Na3In2Au (Fd-3m, 293 K) by measurement -> unit cell a = 13.534 Å, 25.82 Å³ per atom
CuH6C6S2O2 (P21/c, 100 K) by measurement -> unit cell 11.95 Å³ per atom
Li2La2Ti3O10 (I4/mmm, powder) by measurement -> unit cell a = 3.83 Å, c = 26.56 Å
Sr2B5H3O11 (C2, 296 K) by measurement -> unit cell 9.86 Å³ per atom
Ta2H0.94 (C222, 298 K) by measurement -> unit cell a = 4.733 Å, b = 3.404 Å, c = 4.768 Å
BaUTe4 (C2/m, 100 K) by measurement -> unit cell b = 6.304 Å
SiH12RuN5OF7 (Pc, 100 K) by measurement -> unit cell 8.91 Å³ per atom
CsSnI2Br (Pm-3m) by measurement -> unit cell a = 6.04 Å
VAg3O4 (C2/c, 153 K) by measurement -> unit cell 14.55 Å³ per atom
La10Se14O (I41/acd, 153 K) by measurement -> unit cell a = 15.888 Å, c = 21.014 Å, 26.52 Å³ per atom
AgSbS2 (Fm-3m) by measurement -> unit cell a = 5.653 Å
Zr2SeB (P63/mmc) by measurement -> unit cell c = 12.632 Å
C3H3O3N2Br (P21, 90 K) by measurement -> unit cell 12.06 Å³ per atom
Zn4Te6H2S2O23 (C2/c, 291 K) by measurement -> unit cell 13.01 Å³ per atom
V (Im-3m) by measurement -> unit cell a = 3.026 Å, 13.85 Å³ per atom
Gd(BO2)3 (C2/c) by measurement -> unit cell b = 8.023 Å
V6PbO11 (P63mc) by measurement -> unit cell a = 5.754 Å, c = 13.267 Å, 10.57 Å³ per atom
Ca3SiO5 (Cm) by measurement -> unit cell 13.36 Å³ per atom
Sr2NCl (R-3m) by measurement -> unit cell a = 3.889 Å, c = 20.898 Å, 22.81 Å³ per atom
KTh2Se6 (Immm, powder, 298 K) by measurement -> unit cell a = 4.19 Å, b = 5.634 Å, c = 21.86 Å
PrCoAsO (P4/nmm, polycrystal, 295 K) by measurement -> unit cell a = 4.013 Å, c = 8.354 Å
PbC2(SN)2 (C2/c, 100 K) by measurement -> unit cell a = 9.613 Å, b = 6.531 Å, c = 8.191 Å
H5C6N2OF (P21/c, 293 K) by measurement -> unit cell 10.53 Å³ per atom
Si0.8Ti0.244Ni2.956 (Pm-3m) by measurement -> unit cell a = 3.537 Å